Take the forbidden gap of Sc₂O₃ to be 6.0 eV.

Another example is Ba3Sc0.5In1.5O5Cu2S2, with a forbidden gap of about 2.09 eV.

For EuScCuS₃, E_g = 1.63 eV.

CoSc has no forbidden gap: it is a metal.

Sc₃FeC₄ has no forbidden gap: it is a metal.

For GdScS₃, the forbidden gap is approximately 2.1 eV.